Reported measurements

composition	value (experimental) [GPa per GPa]
BN (P63mc, powder, 295 K): Pressure derivative of the isothermal bulk modulus of wurtzite BN, dB0/dp, from compression up to 66 GPa at room temperature (positive means it stiffens under pressure; uncertainty 0.7)	4.9
Ga (Cmce): Pressure derivative of the bulk modulus, dB/dP, of orthorhombic Ga I under compression up to its transition to Ga II or the melt (below 1.7 GPa); approximate, positive means it stiffens with pressure	8